Cu₂HgGeS₄ (E_g = 1.6 eV) is a semiconductor.

CuTe₂Cl has a 1.2 eV band gap.

The valence and conduction bands of LiIn₂CuSe₄ are separated by about 1.5 eV.

CuBi(WO₄)₂ is a semiconductor. Its band gap is 1.8 eV.